Measured properties

## BaP4W16O56 (C2/m)
Experimental results
unit cell: 13.48 Å³ per atom